$E_g$(cadmium monoxide) = 0.84 eV. For Cd0.9716Zn0.0284Te, $E_g$ = 1.53 eV. Rb2CdP2Se6 is known to have a band gap of about 2.58 eV. ZnCd2Se3 is a semiconductor with a band gap of 1.99 eV.